| Crystal | Bandgap (eV) |
|---|---|
| Ag2F | 0 |
| RbPbCO3F | 4.1 |
| Sr3Ti2O5F4 | 3.51 |
| Ag2ZrF2(SeO3)2 | 3.12 |
| SbF3 | 4.3 |
| Ba2SnSe3F2 | 2.49 |
| CaF2 | 12.0 |
| BaSrInO3F | 4.08 |
| BiOF | 3.6 |
| LaFS0.51Se0.49 | 2.35 |